Values from experiment

Measurements on Al0.8In0.2N (P63mc, at 413 nm, optically positive) yield a birefringence of 0.068.
Measurements on Mn(OH)2 (P-3m1, at 589 nm, optically negative) yield a birefringence of 0.04.
Measurements on MoTe2 (P63/mmc, roughly, negative, for light of 1,550 nm, by spectroscopic ellipsometry, on exfoliated multilayer flakes) yield a birefringence of 1.54.